Measured properties

Pd (Fm-3m, 1273 K): Natural logarithm of the thermodynamic activity of Zn dissolved at 1 at% in fcc Pd at 1273 K. It is the partial molar Gibbs energy of Zn over RT, relative to pure Zn (whose reference phase the source does not state), and includes the ideal mixing term; it is not an enthalpy. Negative means Zn is more stable in Pd than in pure Zn by measurement -> value -15.24 ln(activity), dimensionless